Forbidden gap
- Cd0.9766Zn0.0234Te: 1.51 eV
- Zn3V2TeO10: 2.96 eV
- ZnP2 (P41212): 2.21 eV
- Zn3Ga2Te6: 1.53 eV